Reported measurements

CsAs4F13 (I-4, 200 K) by measurement -> unit cell a = 9.568 Å, c = 6.726 Å, 17.10 Å³ per atom
Tb2Ir1.06Al2.94 (P63/mmc) by measurement -> unit cell a = 5.508 Å, c = 8.7 Å
YBaCuFeO5 (P4/mmm, tetragonal layered double perovskite, 90 K) by measurement -> unit cell a = 3.868 Å, c = 7.637 Å
LaPO4 (P21/c, powder, monazite, P21/n setting) by measurement -> unit cell a = 6.839 Å, b = 7.075 Å, c = 6.508 Å